Experiment gives Hg2Cl2 (I4/mmm, at 632.8 nm, in the basal plane) a refractive index of 1.96.

Experiments find that ZnGeP2 (I-42d, at 800 nm, in the basal plane) has a refractive index of 3.3357.

Experiments find that Rb2Mg2Cr3O12 (P213, powder, at 589 nm) has a refractive index of 1.885.

Experiment gives RbAlS2O20H24 (Pa-3, powder, at 589 nm) a refractive index of 1.454.

Experiment gives Ba0.7Sr0.3TiO3 (P4mm, film, at 632 nm, tetragonal perovskite) a refractive index of 2.42.

Experiments find that LaScO3 (Pnma, film, at 400 nm) has a refractive index of 2.15.

Experiment gives TlInSe2 (I4/mcm, at 1150 nm, in the basal plane) a refractive index of 2.99.

Experiments find that Al2SiO5 (Pnnm, at 589 nm, middle principal value) has a refractive index of 1.636.

Experiments find that CdGeAs2 (I-42d, at 4000 nm, along c) has a refractive index of 3.6402.

Experiment gives NH4VO3 (Pbcm, powder, at 589 nm, middle principal value) a refractive index of 1.9.

Experiment gives CsAlTiO4 (Imma, at 589 nm, greatest principal value) a refractive index of 1.727.

Experiment gives MgWO4 (P2/c, at 633 nm, middle principal value) a refractive index of 2.0478.

Experiments find that Tl3AsSe3 (R3m, at 5260 nm, in the basal plane) has a refractive index of 3.321.

Experiments find that NaP(HO)6 (P212121, at 589 nm, middle principal value) has a refractive index of 1.4625.

Experiments find that LiAlSiO4 (R3, for visible light polarised along c) has a refractive index of 1.586.

Experiment gives CaAl2(SiO4)2 (P-1, at 589 nm, greatest principal value) a refractive index of 1.588.